Experimental results

CsPbI3 (Pnma, 295 K) | experimental | unit cell a = 10.45 Å, b = 4.796 Å, c = 17.76 Å
Bi2Pt (Pa-3) | experimental | unit cell a = 6.701 Å, 25.08 Å³ per atom
Rb2NiF6 (Fm-3m) | experimental | unit cell a = 8.462 Å, 16.83 Å³ per atom
Ce2Au2Cd (P4/mbm, powder, tetragonal Mo2FeB2 type) | experimental | unit cell a = 8.049 Å, c = 3.934 Å
AlTlSiO4 (P21/c) | experimental | unit cell 15.04 Å³ per atom
Ga3Ir (P42/mnm, powder) | experimental | unit cell a = 6.462 Å, c = 6.569 Å
CsNpAgS3 (Cmcm, 100 K) | experimental | unit cell a = 4.077 Å, b = 15.144 Å, c = 10.441 Å, 26.86 Å³ per atom
Hf5Ga2.68Sn0.32 (P63/mcm) | experimental | unit cell a = 8.009 Å, c = 5.685 Å
Ti0.794Al1.168W0.038 (P4/mmm, 295 K) | experimental | unit cell c = 4.074 Å
Pd0.99Te0.21Bi0.80 (P63/mmc) | experimental | unit cell a = 4.207 Å, c = 5.694 Å
BaRuO3 (R-3m, 9-layer polytype, powder) | experimental | unit cell a = 5.748 Å, c = 21.578 Å
SrFe0.6Ni0.4O3 (Pm-3m, 300 K) | experimental | unit cell a = 3.835 Å